Reported measurements

InSb (F-43m, at 800 K, by drop calorimetry) by measurement -> heat of fusion 45 kJ/mol
Na2CO3 (P63/mmc, at 1,123 K) by measurement -> heat of fusion 30 kJ/mol
KBO2 (R-3c, give or take 1, at 1,220 K, by effusion mass spectrometry) by measurement -> heat of fusion 32 kJ/mol